The bandgap of SrPd2Bi2 is 0 eV, as it is metallic. Take the bandgap of Bi2Pd(SeO3)4 to be 2.06 eV.